Reported measurements

- Ca2CoTeO6 (P21/c, powder, 295 K): highest zone-centre phonon (measured) 725 cm⁻¹
- BaMoO4 (I41/a): highest zone-centre phonon (measured) 892 cm⁻¹
- Mg2As1.6P0.4O7 (C2/m): highest zone-centre phonon (measured) 1190 cm⁻¹
- CaTi4(CuO4)3 (Im-3, powder): highest zone-centre phonon (measured) 761 cm⁻¹
- InP (F-43m, zinc blende, 300 K): highest zone-centre phonon (measured) 305 cm⁻¹
- C6H10N16O12 (P21/c): highest zone-centre phonon (measured) 3440 cm⁻¹
- SrMnO3 (Pm-3m, polycrystal, 95.8% dense, 80 K): highest zone-centre phonon (measured) 508 cm⁻¹
- KO2 (I4/mmm, 300 K): highest zone-centre phonon (measured) 1140 cm⁻¹
- MnPSe3 (R-3, 3.5 K): highest zone-centre phonon (measured) 506 cm⁻¹
- I (Cmce): highest zone-centre phonon (measured) 189 cm⁻¹
- GdFe3(BO3)4 (R32, 295 K): highest zone-centre phonon (measured) 1280 cm⁻¹
- TbMnO3 (Pnma, powder): highest zone-centre phonon (measured) 612 cm⁻¹
- Bi2Se2Te (R-3m, rhombohedral tetradymite-type, 300 K): highest zone-centre phonon (measured) 159 cm⁻¹
- Sb2O3 (Pccn, by Raman scattering): highest zone-centre phonon (measured) 683 cm⁻¹
- Sn (Fd-3m, film, alpha (diamond cubic), 300 K): highest zone-centre phonon (measured) 197 cm⁻¹
- FeS2 (Pa-3, pyrite, cubic, 300 K): highest zone-centre phonon (measured) 430 cm⁻¹
- MgAl2O4 (Fd-3m, cubic spinel): highest zone-centre phonon (measured) 782 cm⁻¹
- CH4N2O (P-421m, film): highest zone-centre phonon (measured) 3450 cm⁻¹
- PbTe (Fm-3m, 300 K): highest zone-centre phonon (measured) 32 cm⁻¹
- FePSe3 (R-3, 295 K): highest zone-centre phonon (measured) 506 cm⁻¹
- Si0.65Ge0.35 (Fd-3m, diamond-type random alloy, 300 K): highest zone-centre phonon (measured) 499 cm⁻¹
- K3SbS4 (Cmc21, powder): highest zone-centre phonon (measured) 390 cm⁻¹
- Co3O4 (Fd-3m, polycrystal, 295 K): highest zone-centre phonon (measured) 690 cm⁻¹
- NH4IO4 (I41/a, powder, 293 K): highest zone-centre phonon (measured) 3240 cm⁻¹